Table 4. Band gap of some solids
Material	Eg (eV)
UMn2Ge2	0
Ge30P16Te8	0.62
Cs2ZnGe3S8	3.32
Mg2Ge0.2Si0.8	0.79
Ge2SeS	1.28
Mn0.55Zn0.45GeN2	2.6
Na4MgGe2Se6	2.53
GeRh	0
CH4N2O	6.18
YH3	2.45